InOOH
Gap: 3.7 eV

Ba₃Fe₂O₅Cu₂S₂
Gap: 1.03 eV

Ni0.5Zn0.5Fe2O4
Gap: 2.02 eV

Ca₃GeO
Gap: 0.8 eV

BaSrInO₃F
Gap: 4.08 eV

FeAgO₂
Gap: 1.82 eV

ZrO₂
Gap: 5.8 eV

PbHg₃Ti₄O₁₂
Gap: 2.12 eV

BiOBr0.125I0.875
Gap: 1.75 eV

Zn₂In₂O₅
Gap: 2.9 eV